Table 4. Band gap of some solids
Material	E_g (eV)
InPb	0
indium(II) telluride (InTe)	0.22
Tl2In2SeS3	2.19
SnIn4S8	2.0
silver indium oxide	1.92
CeInCu2	0